Some typical values of the band-gap energy are 0.5 eV for platinum diarsenide (PtAs₂), 0 eV for PtTl₂, 0 eV for CePt₃B, 0 eV for Nb₂Pt, 0 eV for PtNb, 0 eV for NpPt₃, 0 eV for Zr₅Pt₃, 1.88 eV for cesium hexabromoplatinate(IV) (Cs₂PtBr₆), 0 eV for BiPt and 0 eV for BaPtSi₃.